Ge2Sb2Te5
Band gap: 0.5 eV

NaSbS2
Band gap: 1.73 eV